Reported measurements

## Bi2Te2Se (R-3m, powder)
Experimental results
unit cell: a = 4.281 Å, c = 29.922 Å

## YbZn2Sb2 (P-3m1, powder)
Experimental results
unit cell: c = 7.424 Å

## Ba2GdMoO6 (P-1, powder, 5 K)
Experimental results
unit cell: a = 5.939 Å, b = 5.94 Å

## ScH6N2Cl3 (P-1)
Experimental results
unit cell: 13.80 Å³ per atom

## K2NiH12C6O12 (C2/m, 293 K)
Experimental results
unit cell: 10.70 Å³ per atom

## K3TiO4F3 (Cmc21)
Experimental results
unit cell: a = 9.291 Å, b = 8.213 Å, c = 8.829 Å, 15.31 Å³ per atom

## In2.667S4 (Fd-3m)
Experimental results
unit cell: a = 10.772 Å

## H4CN2O (P-421m)
Experimental results
unit cell: a = 5.661 Å, c = 4.712 Å, 9.44 Å³ per atom

## Cs3B12H12I (R-3m)
Experimental results
unit cell: a = 10.678 Å, c = 11.973 Å, 14.07 Å³ per atom

## Ti2AlN (P63/mmc, film)
Experimental results
unit cell: a = 2.98 Å, c = 13.68 Å

## Ba2YRuO6 (Fm-3m, powder, 295 K)
Experimental results
unit cell: a = 8.333 Å

## ZnH10C4SN2O3 (P212121, 273 K)
Experimental results
unit cell: a = 7.327 Å, b = 8.292 Å, c = 12.122 Å, 8.77 Å³ per atom

## VB (Cmcm)
Experimental results
unit cell: a = 3.1 Å, b = 8.17 Å, c = 2.98 Å, 9.43 Å³ per atom

## Na0.9572Co0.95Fe0.05O2 (R-3m)
Experimental results
unit cell: a = 2.894 Å, c = 15.635 Å

## CeNi5Sn (P63/mmc)
Experimental results
unit cell: a = 4.885 Å

## BiSBr (Pnma, film)
Experimental results
unit cell: a = 8.1 Å, b = 4.04 Å, c = 9.77 Å